| Compound | $E_g$ (eV) |
|---|---|
| MgZn | 0 |
| Cs₂MgGe₃Se₈ | 2.04 |
| Li₂Mg₂Ge₂S₆ | 3.18 |
| Ca0.98Mg0.02TiO3 | 3.44 |
| MgY₂S₄ | 2.38 |
| K2Mg0.5Zn2.5Se4 | 3.06 |